Bandgap
- Ti0.77Ge0.23O2: 3.03 eV
- Bi12SnO20: 2.86 eV
- Bi6Fe2Ti3O18: 2.5 eV
- CoGa2O4: 3.55 eV
- NiCr2O4: 1.8 eV
- BaTiO3: 3.22 eV